Bandgap
- Li₂TiTeO₆: 3.67 eV
- Si₂Al₄O₄N₄: 5.0 eV
- Bi₂O₂NCN: 1.8 eV
- CsAl0.33W1.67O6: 3.5 eV